Measured properties

compound	value (experimental) [%]
Fe2P (P-62m): Approximate relative rise of the ferromagnetic Curie temperature of hexagonal Fe2P (about 217 K when pure) when 10% of the P atoms are replaced by As; positive means a higher Curie temperature	60
Te2Mo (P21/m): Lower bound on the decrease in the c (layer-stacking) lattice constant (13.8605 A at ambient) of monoclinic 1T'-MoTe2 from ambient pressure to 30.5 GPa (positive = contraction; the pressure medium freezes above about 10 GPa)	12